Experimental results

NiS (P63/mmc, powder): Equilibrium temperature of the structural transition of stoichiometric NiS between millerite (R3m, stable below) and the NiAs type (P63/mmc, stable above), uncertainty 3 degrees by measurement -> value 379 degrees C